## NaCl (Fm-3m, 77 K): Peak photon energy (approximate) of the UV-excited emission band that grows linearly with Br content in NaCl with 0.1 to 1.4 mol% Br on Cl sites, at liquid-nitrogen temperature; a relaxed, Stokes-shifted impurity luminescence, not the band gap or a shift of it
Measured results
value: 4 eV

## Fe2O3 (R-3c): Donor ionisation energy of n-type Ge-substituted hematite (Fe2-xGexO3, x at most about 0.02), taken as the activation energy of the basal-plane resistivity between 77 and 300 K; the authors note that it is also consistent with Fe(II)-Fe(III) electron hopping
Measured results
value: 0.12 eV